Ag5IO6 is characterized by a band gap of 1.4 eV.

Consider TeI (α), which has a band gap of 1.32 eV.